Experimental results

[experimental] TiS3 (P21/m): Apparent solubility limit of Se in monoclinic TiS3: the largest share of S atoms replaced by Se in crystals grown by vapour transport (550 to 450 degC), reached whatever the Se share of the starting mixture between 20 and 80%: value = 8 % of S sites